How wide is the band gap in In2FeS4? It's 1.38 eV.

FeP4 is characterized by a band gap of about 0.32 eV.